Reported measurements

When YTaO4 (P2/c, powder, M' monoclinic, P2/a setting, 300 K) is measured, the unit cell is a = 5.295 Å, b = 5.46 Å, c = 5.108 Å.
Researchers measured LaOs2Al9.74 (Cmcm) and found that its unit cell is b = 10.274 Å.
Researchers measured LiCa9CoP7O28 (R3c) and found that its unit cell is a = 10.328 Å, c = 37.1 Å, 12.42 Å³ per atom.
When Na5NpO6 (C2/m, powder, 298 K) is measured, the unit cell is a = 5.829 Å, b = 9.996 Å, c = 5.758 Å.
Researchers measured Pr2Ir2O7 (Fd-3m, powder, cubic pyrochlore, 300 K) and found that its unit cell is a = 10.42 Å.
Researchers measured Ta2C (P-3m1) and found that its unit cell is a = 3.103 Å, c = 4.938 Å.
Researchers measured N3SeS4Cl5 (P21/c) and found that its unit cell is 23.00 Å³ per atom.
Researchers measured Ba3Al2Si2 (Immm) and found that its unit cell is a = 4.204 Å, b = 5.081 Å, c = 19.57 Å, 29.86 Å³ per atom.